Reported measurements

In the laboratory, NbGe2 (P6222) shows a unit cell of a = 4.973 Å, c = 6.787 Å.
In the laboratory, Sm4CdNi (F-43m, powder) shows a unit cell of a = 13.689 Å.